CuAlBr2Cl2's band gap is around 4.39 eV.

Another example is Cs2SnCl5.77Br0.23, with a band gap of 4.63 eV.